ZrV₂ is a metal (Eg = 0 eV).

KV₃O₈ possesses an energy gap of 1.91 eV.

The energy gap of Tl₃VS₄ is approximately 1.8 eV.

What is the energy gap of PbVO₃Cl? It is 2.25 eV.

What is the energy gap of V₄O₇? It is approximately 0.15 eV.

For Lu0.5Tm0.5VO4, the energy gap is 3.66 eV.

The energy gap of Ba₂V₂O₇ is approximately 3.09 eV.

Another example is BiMnVO₅, with an energy gap of about 1.8 eV.

Na₃VS₄'s energy gap is around 2.1 eV.

What is the energy gap of Pb₅(VO₄)₃Cl? It is approximately 2.99 eV.